How wide is the bandgap in LaFS0.11Se0.89? It's 2.23 eV. Na8Mn2(Ge2Se6)2 is known to have a bandgap of 1.95 eV. Consider Ga2Se3 (sphalerite), which has a bandgap of 1.98 eV. Se (hexagonal) is a semiconductor with a bandgap of 1.8 eV. For palladium(II) selenide (PdSe), $E_g$ = 0.2 eV. Silicon diselenide (SiSe2) has a 2.4 eV bandgap.